Table 1. Bandgap of some solids
Material	E_g (eV)
CsNiI₃	1.47
Sn0.97Ni0.03O2	3.76
nickel subsulphide (Ni₃S₂)	0
EuNiGe₃	0
SrNi₂Ge₂	0
SrNiSn₃	0
MoNiP	0
nickel monoarsenide	0
nickel(II) fluoride (NiF₂)	9.0
Ni₃Ga	0